The valence and conduction bands of InGaZn9O12 are separated by around 3.02 eV.

How wide is the band gap in thallium thiogallate? It's approximately 2.45 eV.

Ga2.25As0.75Se2.25 ($E_g$ = 1.7 eV) is a semiconductor.

Take the band gap of Ga0.877In0.123As0.112Sb0.888 to be approximately 0.58 eV.

For GaAs0.5Sb0.5, $E_g$ = 0.81 eV.

The band gap of UCoGa is 0 eV, as it is metallic.